Reported measurements

[experimental] LaCrGe3 (P63/mmc, order setting): Ferromagnetic transition temperature under about 2.5 GPa of hydrostatic pressure, not biaxial strain: lowered to about 22 K from about 90 K at ambient pressure, with short-range magnetic order setting in above it, at about 56 K and 49 K: value = 22 K
[experimental] Te2Mo (P21/m, film, 11 nm): Structural (stacking order) transition temperature from monoclinic 1T' to orthorhombic Td in an 11 nm thick MoTe2 flake, assigned from the resistivity maximum; lower than the bulk value of about 240 K: value = 178 K
[experimental] V2O3 (R-3c, powder): Lowest temperature checked, with no magnetic order found, in V2O3 with 10% or 20% of the V replaced by Mo (an upper limit, not a transition): these stay rhombohedral, metallic and paramagnetic, while samples with up to 5% Mo order antiferromagnetically on cooling: value = 1.5 K
[experimental] Nb3Sn (Pm-3n): Superconducting ordering temperature (Tc) of A15 Nb3Sn0.85In0.15, with 15% of the Sn replaced by In; it is the maximum of a series that starts at about 18 K in unsubstituted Nb3Sn and returns to about 18 K at 30% In: value = 18.26 K
[experimental] BaTiO3 (Amm2, powder): Temperature of the ferroelectric orthorhombic (Amm2) to ferroelectric tetragonal transition of BaTiO3 with 20% of Ba replaced by Sr; it falls as Sr is added: value = 253 K
[experimental] Fe (Fm-3m, film, (100) face): Approximate ordering temperature of the spin-spiral order in fcc Fe(001) films 5 to 11 monolayers thick on Cu(001), beneath a ferromagnetic top bilayer; films below 4 monolayers are ferromagnetic instead: value = 200 K
[experimental] SrFeO3 (Pm-3m): Neel temperature of undoped SrFeO3 (helical antiferromagnet, propagation along <111>), the La-free end of the Sr1-yLayFeO3 series: value = 134 K
[experimental] LaCrO3 (Pnma, powder): Néel temperature (canted G-type antiferromagnetic order of Cr) of LaCrO3-xNx with x = 0.21 N in place of O, down from 293 K at x = 0: value = 283 K
[experimental] Na2Mn3Cl8 (R-3m, powder): Second-neighbour Mn-Mn exchange J2 in the kagome plane, fitted to measured data; H = -sum over pairs (each once) of J Si.Sj plus a fixed dipolar term, spin length sqrt(S(S+1)) with S = 5/2, positive is ferromagnetic: value = 0.02 K
[experimental] SrFeO3 (Pm-3m): Ferromagnetic Curie temperature (approximate) with 20% of the Fe in SrFeO3 replaced by Co; the undoped host is antiferromagnetic: value = 270 K
[experimental] GdNi5 (P6/mmm): Curie temperature (ferrimagnetic order) of the end member GdCo5, all the Ni in GdNi5 replaced by Co: value = 1000 K
[experimental] NiI2 (R-3m): Ordering temperature of the helical antiferromagnetic (multiferroic) phase, TN2, in bulk NiI2, the thick limit for few-layer sheets: value = 59 K
[experimental] Gd2O3 (C2/m): Temperature at which monoclinic B-type Gd2O3 (C2/m) turns into hexagonal A-type (P-3m1) at ambient pressure, the hexagonal phase being the stable one above it: value = 2383 K
[experimental] Ca(FeSb3)4 (Im-3, powder): Curie-Weiss temperature of nearly ferromagnetic CaFe4Sb12, fitted above 200 K; positive means the Fe-Fe interactions favour parallel spins. It is not a bulk ordering temperature: value = 54 K
[experimental] NiI2 (R-3m, nanostructure, 2 layers): Ordering temperature of the helical antiferromagnetic (multiferroic) phase, TN2, in bilayer NiI2, lowered from 59 K in the bulk: value = 40 K
[experimental] EuO (Fm-3m, film): Ferromagnetic Curie temperature of EuO films thicker than 40 nm with 4% O vacancies, EuO0.96 (undoped EuO: about 70 K): value = 140 K
[experimental] V2O3 (R-3c, powder): Temperature of the transition from paramagnetic metal to antiferromagnetic insulator in (V1-xTix)2O3 just below the critical Ti fraction x of about 0.05, the lowest it falls to before the insulating phase vanishes (approximate, on heating): value = 60 K
[experimental] FeTe (P4/nmm, film, 1 layer): Highest temperature at which bicollinear (diagonal double-stripe) antiferromagnetic order was seen in one-layer FeTe on Bi2Te3, a lower bound on its Néel temperature; bulk crystals order at up to 72 K: value = 73.2 K
[experimental] MnCo2Ge (Fm-3m, polycrystal): Ferromagnetic Curie temperature with 50% of the Co replaced by Fe, CoFeMnGe (down from 905 K without Fe): value = 653 K
[experimental] NiPS3 (C2/m): Néel temperature (zigzag antiferromagnetic order) of bulk NiPS3, the reference for few-layer sheets: value = 155 K
[experimental] Re2NiO8 (P-3, powder): Ferromagnetic ordering temperature of Ni(ReO4)2, from the peak in the temperature derivative of the magnetic susceptibility at 1000 Oe: value = 12.7 K
[experimental] BaTiO3 (Amm2, powder): Temperature of the ferroelectric orthorhombic (Amm2) to ferroelectric tetragonal transition of BaTiO3 with 35% of Ba replaced by Sr; it falls as Sr is added: value = 222 K
[experimental] FeCuO2 (R-3m, polycrystal): Lower antiferromagnetic transition temperature TN2 of CuFe1-xMnxO2, one approximate value given for x = 0 to 0.03 Mn on the Fe site; this transition is not seen down to 5 K for x above 0.05: value = 10 K
[experimental] NbSe2 (P63/mmc): Superconducting transition temperature of sulfur-free 2H-NbSe2 (about 150 ppm Fe), the reference crystal of an NbSe2-xSx series: value = 7.2 K
[experimental] Sr(MnGe)2 (I4/mmm): Néel temperature of collinear G-type antiferromagnetic Mn order in CaMn2Ge2, the end member with all Sr replaced by Ca (x = 1): value = 670 K
[experimental] GdNi5 (P6/mmm, powder): Ferrimagnetic compensation temperature (Gd and Co/Ni sublattice moments cancel) of GdCo3Ni2, 60% of Ni replaced by Co, from the magnetization minimum in 10 kOe: value = 230 K
[experimental] MnB (Pnma, polycrystal): Ferromagnetic Curie temperature with 50% of the Mn replaced by Fe (567 K in undoped MnB): value = 796 K
[experimental] Fe (Fm-3m, nanostructure): Neel temperature of fcc Fe at ambient pressure (antiferromagnetic order below it, paramagnetic above): value = 67 K
[experimental] SrCuO2 (P4/mmm, polycrystal): Temperature below which infinite-layer SrCuO2, electron-doped by replacing 10% of the Sr with Gd, becomes a bulk superconductor (from the specific-heat peak): value = 43 K
[experimental] Mn3AlC (Pm-3m): Curie temperature of Mn3AlC: second-order transition from ferromagnetic order (below) to the paramagnetic state (above): value = 287 K
[experimental] GdNi5 (P6/mmm): Curie temperature (ferrimagnetic order, dominated by the ferromagnetic Gd sublattice) of unsubstituted GdNi5, with no Co: value = 32 K
[experimental] Na2Mn3Cl8 (R-3m, powder): Néel temperature TN1, below which the paramagnet orders into an incommensurate antiferromagnet (best described as a cycloid, q = (0.310, 0.265, 3/2) at 0.8 K, with kagome layers stacked antiferromagnetically): value = 1.6 K